SrGa2S4 is a wide-gap material whose band gap is 4.4 eV. Ga0.75In0.25Sb exhibits a band gap of 0.5 eV. Eg(CuGaSe2) = 1.68 eV. ScGa3 is a metal (Eg = 0 eV). GaN is characterized by a band gap of about 3.4 eV. How wide is the band gap in In0.7Ga0.3As? It's 0.58 eV. Na2Ga2SnS6 and Bi2GaNbO7 have band gaps of 2.29 and 2.75 eV, respectively. Ga0.2In0.8P is a semiconductor whose band gap is about 1.54 eV. The band gap of NdGaO3 is around 3.8 eV.